| Crystal | Band gap (eV) |
|---|---|
| Cs2SnI2Cl2 | 2.62 |
| Cu2ZnSn0.1Ge0.9S4 | 2.2 |